Band-gap energy
- Cd0.2595Hg0.7405Te: 0.16 eV
- Cs4HgSe4HO0.5: 1.7 eV
- Hg₃Li: 0 eV
- Cs₂HgSe₂(H₂O)₂: 2.4 eV
- Cs₂HgGe₃S₈: 3.27 eV
- HgCl₂: 4.4 eV